Y2InSbO7 is a semiconductor with a band gap of about 2.62 eV.

FeVO4's band gap is 2.1 eV.

Sr2PbO4 is a semiconductor with a band gap of 1.75 eV.

SmZnAsO exhibits a band gap of approximately 1.9 eV.